The band gap of SnCl₂ is 3.9 eV. Another example is Bi₂ClIO₂, with a band gap of 1.86 eV. It takes 1.8 eV to lift an electron across the band gap of TiOCl. Another example is KPb₂Cl₅, with a band gap of 4.79 eV. Nb₃Cl₈ has a 1.12 eV band gap. Eg(AgCl) = 3.2 eV. The band gap is 4.1 eV in CsPb2Cl3.57Br1.43, against 3.87 eV in Cs2SnCl5.6Br0.4. Bi₂YO₄Cl's band gap is 2.5 eV. How wide is the band gap in SrBiClO₂? It's about 3.5 eV.